Table 9. Bandgap of some solids
Material	E_g (eV)
LuB₂Ru₃	0
ScRuSi	0
CeRu₄As₁₂	0.1
BaRu₄Sb₁₂	0
RuS₂	1.3
CeRu₂Si₂	0